{"formula": "P4S3I2 (P-1)", "source": "measured", "unit cell": "29.18 Å³ per atom"}
{"formula": "Dy5Pd2In4 (Pbam, polycrystal, 295 K)", "source": "measured", "unit cell": "c = 3.627 Å"}
{"formula": "CoZn13 (C2/m)", "source": "measured", "unit cell": "a = 13.306 Å, b = 7.535 Å, c = 4.992 Å"}
{"formula": "C8H8Br4 (P21/c, 173 K)", "source": "measured", "unit cell": "b = 12.396 Å"}